Band gap
- SrC₆: 0 eV
- Ni(CN)₂: 2.0 eV
- V₈C₇: 0 eV
- W₂C: 0 eV